The bandgap of Bi3SbO7 is around 2.71 eV.

It takes 2.7 eV to lift an electron across the bandgap of WO3.

The bandgap is 2.6 eV in YbV2BiO8, against 0.87 eV in AgBiO3.

SrAl2O4 is characterized by a bandgap of 6.5 eV.

DyOBr (Eg = 5.41 eV) is an insulator.

It takes approximately 5.5 eV to lift an electron across the bandgap of NaSc(SeO3)2.

With a bandgap of 1.4 eV, La2Co2Se2O3 is a semiconductor.

For Zn2BHO4, Eg = 5.33 eV.

The bandgap of Bi2W2O9 is approximately 3.0 eV.